Table 3. Gap of some solids
Material	E_g (eV)
HfS1.66Se0.34	1.73
Zn0.33Cd0.67Se	1.99
CdSe	1.74
YbMo6Se8	0
CuSbSe2	1.1
Ga0.8In1.2Se3	2.19